Experimental results

CrAgSe2 (R3m, powder): Approximate solid-solubility limit of Cu on the Ag site of AgCrSe2, as the fraction x in Ag1-xCuxCrSe2, for samples reacted at 900 degC and furnace-cooled; beyond it the order-disorder temperature stops falling | experimental | value 0.03 fraction of Ag sites